The conduction band of Ca3AlSb3 lies 0.65 eV above its valence band.

The accepted value for the bandgap of Ca6SiGeO2 is approximately 0.84 eV.

What is the bandgap of KCa2Fe4As4F2? It has none, as it is a metal.

Ca2Cu6P5 is a metal ($E_g$ = 0 eV).

With a bandgap of around 0.24 eV, Ca2Os2O7 is a narrow-gap material.

CaS has a 4.4 eV bandgap.